Laboratory data

formula, source, elastic constant C12 [GPa]
Co2SiO4 (Pnma), lab-measured, 103
CdSe (P63mc), lab-measured, 45
InAs (F-43m), lab-measured, 45
"NaCl (Fm-3m, B1 rocksalt, 300 K)", lab-measured, 13
"EuO (Fm-3m, 78 K)", lab-measured, 42
Fe0.412Ni0.588 (Fm-3m), lab-measured, 151
As (R-3m), lab-measured, 30
BaClF (P4/nmm), lab-measured, 28
LaAlO3 (R-3c), lab-measured, 151
"Nb (Im-3m, 300 K)", lab-measured, 134
"Si(NiO2)2 (Fd-3m, 293 K)", lab-measured, 155
"C6H6 (Pbca, 250 K)", lab-measured, 4
CuAu4 (Fm-3m), lab-measured, 156
InAs (F-43m), lab-measured, 45